Reported measurements

compound, source, value [Cd fraction x on the Cu site]
"Al2CuO4 (Fd-3m, powder): Solubility limit of Cd in the cubic spinel CdxCu1-xAl2O4 prepared at 1223 K: the largest fraction x of Cu that Cd can replace. The Cd end member does not form a spinel from CdO and Al2O3", measured, 0.58